Ti6Sn5 is a metal, with no band gap. Sn3O4 ($E_g$ = 2.9 eV) is a semiconductor. Cs2SnCl5.77Br0.23 has a band gap of approximately 4.63 eV. K2CdSnS4 exhibits a band gap of around 2.2 eV.